| Material | $E_g$ (eV) |
|---|---|
| CaLa₂Ti₃O₁₀ | 3.4 |
| La5Cu6.33O4S7 | 2.0 |